{"formula": "Zn0.97Al0.03O (P63mc, doped, hexagonal wurtzite, 300 K)", "source": "lab-measured", "unit cell": "a = 3.251 Å, c = 5.208 Å"}
{"formula": "Zr2FeNiSb2 (F-43m)", "source": "lab-measured", "unit cell": "a = 6.091 Å"}
{"formula": "V3ZnO8 (Iba2)", "source": "lab-measured", "unit cell": "a = 9.908 Å, b = 14.298 Å, c = 8.43 Å, 12.44 Å³ per atom"}
{"formula": "ErMn2 (P63/mmc)", "source": "lab-measured", "unit cell": "a = 5.281 Å, c = 8.621 Å, 17.35 Å³ per atom"}
{"formula": "C3H7O2N (P212121, 123 K)", "source": "lab-measured", "unit cell": "a = 5.788 Å, b = 5.953 Å, c = 12.277 Å, 8.14 Å³ per atom"}
{"formula": "Rb2Sb4S7 (P21/c)", "source": "lab-measured", "unit cell": "28.39 Å³ per atom"}
{"formula": "K2Cr2Cd(H2O5)2 (P-1)", "source": "lab-measured", "unit cell": "a = 5.896 Å, b = 6.446 Å, c = 7.596 Å"}
{"formula": "Na4SiO4 (P-1)", "source": "lab-measured", "unit cell": "12.71 Å³ per atom"}
{"formula": "Nd0.1Gd0.9AlO3 (Pnma, 295 K)", "source": "lab-measured", "unit cell": "b = 7.452 Å"}
{"formula": "BaSn2H2O4 (P21)", "source": "lab-measured", "unit cell": "16.62 Å³ per atom"}
{"formula": "C8H8NO (P-1, 293 K)", "source": "lab-measured", "unit cell": "9.55 Å³ per atom"}
{"formula": "Mg0.931Cr0.138Si0.931O3 (Pnma)", "source": "lab-measured", "unit cell": "a = 4.937 Å"}